Experimental results

Measurements on Na2Ga6Te10 (R32, polycrystal, 94% dense, elastic) yield a Debye temperature of 169.3 K.

Measurements on NiO (Fm-3m, calorimetric) yield a Debye temperature of 595 K.

By experiment, one obtains for CCl4 (C2/c, counting all five atoms of each molecule, from the heat capacity's T³ term, on a sample frozen in place) a Debye temperature of 175 K.

By experiment, one obtains for TaPbS2 (P63/mmc, calorimetric) a Debye temperature of 120 K.

By experiment, one obtains for LaPdSi3 (I4mm, powder, tetragonal BaNiSn3-type, calorimetric) a Debye temperature of 397 K.

Measurements on MoP (P-6m2, hexagonal WC-type, calorimetric) yield a Debye temperature of 573 K.

By experiment, one obtains for BaPtAs (P63/mmc, calorimetric) a Debye temperature of 213 K.

Measurements on Pb0.4Sn0.6Se0.4Te0.6 (Fm-3m, elastic) yield a Debye temperature of 187.1 K.

By experiment, one obtains for GaSb (F-43m, from the low-temperature elastic constants, on a single crystal) a Debye temperature of 269 K.

By experiment, one obtains for BaCu13 (Fm-3c, cubic NaZn13 type, calorimetric) a Debye temperature of 307 K.

Measurements on SrPdGe3 (I4mm, polycrystal, calorimetric) yield a Debye temperature of 268 K.

By experiment, one obtains for GaN (P63mc, calorimetric) a Debye temperature of 592 K.

Measurements on LaCu0.40Te2 (Pbcm, orthorhombic LnCuxTe2 type, calorimetric) yield a Debye temperature of 215 K.

By experiment, one obtains for ZrV2 (Fd-3m, from the room-temperature elastic constants, on a polycrystal) a Debye temperature of 230 K.

Measurements on Mo0.7Re0.3 (Im-3m, calorimetric) yield a Debye temperature of 395 K.

By experiment, one obtains for SrPt4Ge12 (Im-3, polycrystal, calorimetric) a Debye temperature of 220 K.

Measurements on Sr2CuTe0.7W0.3O6 (I4/m, calorimetric) yield a Debye temperature of 436 K.

By experiment, one obtains for CsNi2Se2 (I4/mmm, calorimetric) a Debye temperature of 139 K.

By experiment, one obtains for YFe6Ge6 (Cmcm, calorimetric) a Debye temperature of 486 K.

By experiment, one obtains for RhSn4 (P3121, calorimetric) a Debye temperature of 270 K.

Measurements on Cd2Re2O7 (I4122, pyrochlore, low-temperature slightly distorted structure, calorimetric) yield a Debye temperature of 397 K.

By experiment, one obtains for Ni0.35Co0.65 (Fm-3m, face-centered cubic solid solution, calorimetric) a Debye temperature of 433 K.

Measurements on TiB2 (P6/mmm, elastic) yield a Debye temperature of 1217 K.

By experiment, one obtains for V0.85Nb0.15 (Im-3m, calorimetric) a Debye temperature of 364 K.

By experiment, one obtains for LaRu2 (Fd-3m, roughly) a Debye temperature of 158 K.

Measurements on MoSi2 (I4/mmm, elastic) yield a Debye temperature of 759 K.

Measurements on LaNiC2 (Amm2, ceramic, orthorhombic Amm2, calorimetric) yield a Debye temperature of 450 K.

Measurements on ThO2 (Fm-3m, elastic, 77 K) yield a Debye temperature of 427 K.

By experiment, one obtains for UB2Ru3 (P6/mmm, calorimetric) a Debye temperature of 249 K.

Measurements on BaGe3 (P63/mmc, polycrystal, calorimetric) yield a Debye temperature of 205 K.

Measurements on V3PN (Cmcm, polycrystal, calorimetric) yield a Debye temperature of 489 K.

Measurements on CaPtSi3 (I4mm, polycrystal, calorimetric) yield a Debye temperature of 370 K.